Table 2. Bandgap of some solids
Material	E_g (eV)
Sr2V2Se3O13	2.96
NaEr(MoO4)2	3.69